What is the band gap of KZrCuS3? It is 1.4 eV. For Cu2HgSnSe4, the band gap is around 0.17 eV. Consider Cu2ZnSn0.5Ge0.5S4, which has a band gap of around 1.94 eV. InCuSeS possesses a band gap of 1.2 eV.